Zn3Ga2Te6
Bandgap: 1.53 eV

Li2TeS3
Bandgap: 1.95 eV

Bi(SbTe2)3
Bandgap: 0.17 eV

CuInTe2
Bandgap: 0.95 eV